BiAgOS
Band gap: 1.5 eV

Na₂Ga₂GeS₆
Band gap: 3.29 eV

CuFeS₂
Band gap: 0.53 eV

CdGa₂S₂Se₂
Band gap: 2.67 eV